| Material | $E_g$ (eV) |
|---|---|
| SnS1.4Se0.6 | 1.65 |
| Fe2SiSe4 | 0.66 |
| SnS0.4Se1.6 | 1.41 |
| RhSeCl | 1.4 |
| antimony selenobromide | 1.84 |
| Cu3NbS3.4Se0.6 | 2.44 |